The band gap is 1.44 eV for Ba3In2Ag2Se2O5 and 2.15 eV for BaPd(SeO3)2.